Table 2. Band gap of some solids
Material	$E_g$ (eV)
K4Ce2Ta10O30	2.3
KHgSbSe3	1.85
KHfCuS3	1.7
K2Cd2Te3	1.93